What is the forbidden gap of uranium tetraboride? It has none, as it is a metal. UCoSn has a forbidden gap of 0 eV. It is a metal. UCo2 is a metal (E_g = 0 eV). What is the forbidden gap of UCo2Zn20? It has none, as it is a metal. What is the forbidden gap of UPd2Al3? It has none, as it is a metal. For UNi2, the forbidden gap is zero. UPb3 is a metal (E_g = 0 eV). U2Co3Si5 is a metal (E_g = 0 eV). The forbidden gap of UIn3 is 0 eV, as it is metallic. For UIr2, the forbidden gap is zero.